KBe2BO3F2 is an insulator. Its band gap is approximately 8.43 eV. Be5Os is metallic, so its band gap is 0 eV.